Values from experiment

- TbNi3Ga2 (P6/mmm, 1.5 K): unit cell (measured) a = 8.699 Å, c = 4.116 Å
- PrNiBi (F-43m, polycrystal): unit cell (measured) a = 6.508 Å
- SnH5C3I3N (Cm, 293 K): unit cell (measured) 19.97 Å³ per atom
- CsGa3 (I-4m2): unit cell (measured) a = 6.393 Å
- Ce2BiO2 (I4/mmm, powder): unit cell (measured) c = 13.74 Å
- TiCr2 (P63/mmc): unit cell (measured) a = 4.932 Å, c = 16.01 Å, 14.05 Å³ per atom
- In0.68Sn0.196Pd3.124 (I4/mmm): unit cell (measured) a = 4.087 Å, c = 7.483 Å
- KC2O4N4H3 (P21/c, 296 K): unit cell (measured) 11.22 Å³ per atom
- AuSeClO3 (P-1): unit cell (measured) 17.79 Å³ per atom
- Nd0.3Gd0.7AlO3 (Pnma, 295 K): unit cell (measured) a = 5.295 Å
- NH17GdC6P2O13 (P-1, 293 K): unit cell (measured) 9.55 Å³ per atom
- Co0.90Ni0.10Sb3 (Im-3): unit cell (measured) a = 9.043 Å
- Na6Ge2S7 (C2/c): unit cell (measured) 23.06 Å³ per atom
- Co2SiP4O14 (C2/c, 293 K): unit cell (measured) 11.89 Å³ per atom
- V0.98Co0.02 (Im-3m): unit cell (measured) a = 3.022 Å
- TlPH2O4 (P21/c): unit cell (measured) 13.16 Å³ per atom